Zr2Fe
Energy gap: 0 eV

K0.8Fe1.6Se2
Energy gap: 0.5 eV

Fe3Th7
Energy gap: 0 eV

Ba2FeBiS5
Energy gap: 1.28 eV

AlFe
Energy gap: 0 eV

CaFe4Sb12
Energy gap: 0 eV

NaIn0.9Fe0.1O2
Energy gap: 2.8 eV

SrRbFe4As4
Energy gap: 0 eV

Na(FeSb3)4
Energy gap: 0 eV

KBiFe2O5
Energy gap: 1.6 eV